Values from experiment

C3H6O2N (P21, 153 K) was studied experimentally, and its unit cell equals 8.45 Å³ per atom.